YbNi2 is a metal ($E_g$ = 0 eV). La3Ni4P4O2 is metallic, so its band gap is 0 eV. LaNi2Cu3 has a band gap of 0 eV. It is a metal. Sc3NiC4 is a metallic conductor, and has no band gap.